Measured properties

composition & method & value [J/g] \\
\hline
BaTiO3 (Pm-3m, 392.4 K): Enthalpy absorbed on heating through the transition from the tetragonal ferroelectric phase to the cubic paraelectric phase (cubic minus tetragonal; peak at 392.4 K) in Ba1-xCaxTiO3 with x = 0.20 of the Ba replaced by Ca; not a mixing enthalpy & experiment & 0.52 \\
KNO3 (Pnma, powder, orthorhombic phase II to trigonal phase I, 402 K): II -> I endothermic transition on heating at 129 C & experiment & 46.2 \\